| Compound | Bandgap (eV) |
|---|---|
| Rb₃AuP₂Se₈ | 2.22 |
| Rb₂TeBr₆ | 2.19 |
| RbZn₄As₃ | 0.58 |
| Rb₂Sn₄S₉ | 2.56 |